ZnSb₂O₆ is a wide-gap material whose band gap is 3.38 eV. The valence and conduction bands of Pr₂TeO₂ are separated by approximately 2.6 eV. Bi₄B₂O₉'s band gap is 3.02 eV. ScCuCa0.01O2 has a band gap of 3.91 eV. How wide is the band gap in Bi₂Ti₄O₁₁? It's 3.24 eV. With a band gap of 4.75 eV, Sr₅Ta₄O₁₅ is a wide-gap material.